Reported measurements

formula & method & unit cell \\
\hline
KB3H12N2 (Cmcm, 298 K) & experiment & a = 4.709 Å, b = 7.599 Å, c = 18.744 Å, 9.32 Å³ per atom \\